potassium lead chloride
Energy gap: 4.79 eV

potassium chlorate (KClO₃)
Energy gap: 8.0 eV

KEuGeS₄
Energy gap: 1.71 eV

KAgTeS₃
Energy gap: 2.4 eV

KZrCuSe₃
Energy gap: 0.9 eV

potassium iodide
Energy gap: 6.2 eV

K₂Cd₂Te₃
Energy gap: 1.93 eV

K₂Cu₂GeS₄
Energy gap: 2.3 eV

K0.5Bi0.5TiO3
Energy gap: 3.01 eV

K₂Ag₂SnS₄
Energy gap: 2.66 eV